Reported measurements

compound	value (experimental) [K per at.% Co]
Ca(FeAs)2 (I4/mmm): Approximate initial rate at which Co substitution for Fe lowers the coupled tetragonal-to-orthorhombic and antiferromagnetic transition temperature of CaFe2As2 (166 K undoped); positive means lowering	10